For YP, the band gap is approximately 1.0 eV.

Mo8P5 has a band gap of 0 eV. It is a metal.

Cs2InP2S7 has a 3.24 eV band gap.

EuNi2P2 is a metal (E_g = 0 eV).